Reported measurements

formula & method & value [at.% V] \\
\hline
Ta2Ni (I4/mcm, polycrystal, 1273 K): Solubility limit of V in Ta2Ni at 1000 °C, as a share of all atoms: V content of the Ta2Ni phase (65.9 at.% Ta, rest Ni) in equilibrium with bcc Ta and Ni6Ta7; the site V occupies was not determined & experiment & 2.2 \\